Band gap
- Sr₂Nb₂O₇: 3.9 eV
- C₅H₆IN₃O₂: 2.53 eV
- InOOH: 3.7 eV
- Ag₂Ta₄O₁₁: 3.9 eV
- ThO₂: 5.75 eV
- LiNb0.75Ta0.25O3: 4.1 eV